La2TiZnO6 is characterized by a bandgap of 3.9 eV.

LaPd3 is a metal, with no bandgap.

For LaTl3, the bandgap is zero.

LaFe2As2 is a metal ($E_g$ = 0 eV).

It takes approximately 2.2 eV to lift an electron across the bandgap of La5Ti2AgS5O7.

La3Se4 is a metal ($E_g$ = 0 eV).